CsSn2Br5 is a wide-gap material. Its band gap is 3.3 eV. Cs3Bi1.6Sb0.4Br9 is characterized by a band gap of 2.52 eV. Cesium hexaiodoplatinate(IV) is a semiconductor. Its band gap is approximately 1.3 eV. CsPb2Cl5 has a 4.27 eV band gap. CsSnCl0.3Br2.7 is a semiconductor. Its band gap is approximately 1.87 eV. Cs2HgGe3S8 possesses a band gap of around 3.27 eV. CsAgSe4 has a 1.63 eV band gap. Cs3Bi0.8Sb1.2Br9 possesses a band gap of approximately 2.45 eV. For CsGaSnS4, the band gap is 3.02 eV. With a band gap of 2.36 eV, cesium antimony bromide is a semiconductor.